Bandgap
- ZnSiP2: 2.1 eV
- PRhTa: 0 eV
- Sn3PO4F3: 4.31 eV
- RuP4: 0.38 eV